Tl6SI4 is a semiconductor. Its band gap is 2.04 eV. K2TeI6 has a wider band gap (1.38 eV) than I (1.3 eV). What is the band gap of Cs2PbI2Cl2? It is approximately 3.04 eV. With a band gap of about 1.22 eV, Sn2SbSe2I3 is a semiconductor. HgI2 (tetragonal) is a semiconductor whose band gap is 2.13 eV.